Laboratory data

When Na3Bi (P63/mmc, a Dirac semimetal, at 100 K, by angle-resolved photoemission, on a single crystal) is measured, the band topology is touching.